Cu2.05Mn0.98Sn0.99Se4 possesses a forbidden gap of approximately 1.21 eV. With a forbidden gap of approximately 2.22 eV, Rb₃AuP₂Se₈ is a semiconductor. The forbidden gap of AgBi(PSe₃)₂ is 1.4 eV. For BaZnGeSe₄, Eg = 2.46 eV. CoSe₂ is a metallic conductor, and has no forbidden gap. With a forbidden gap of about 1.4 eV, Ba₂BiInSe₅ is a semiconductor. It takes approximately 2.57 eV to lift an electron across the forbidden gap of CsCdDySe₃. With a forbidden gap of 1.65 eV, La₂SnSe₅ is a semiconductor. Pb₂TiOF(SeO₃)₂Cl is a wide-gap material. Its forbidden gap is about 3.34 eV. Li₂In₂SiSe₆'s forbidden gap is 2.54 eV.